Values from experiment

According to lab measurements, HfCo2 (Fd-3m, by direct synthesis calorimetry) has a formation enthalpy of -118 kJ/mol.

According to lab measurements, Li2SO4 (P21/c, powder, 298 K) has a formation enthalpy of -1437 kJ/mol.

According to lab measurements, NaH3SO5 (Cc, 298.15 K) has a formation enthalpy of -1421 kJ/mol.

In the laboratory, CaAg (Cmcm, alpha-TlI type) shows a formation enthalpy of -56 kJ/mol.

In the laboratory, MoOF4 (P21/c) shows a formation enthalpy of -1380 kJ/mol.

In the laboratory, Cu12Sb4S13 (I-43m, at 298 K, by electromotive force measurements) shows a formation enthalpy of -929 kJ/mol.

According to lab measurements, PbMoO4 (I41/a, 298 K) has a formation enthalpy of -1053 kJ/mol.

According to lab measurements, NaNO3 (R-3c, at 298 K, from a table of selected values) has a formation enthalpy of -470 kJ/mol.

According to lab measurements, NpCl4 (I41/amd, 298.15 K) has a formation enthalpy of -984 kJ/mol.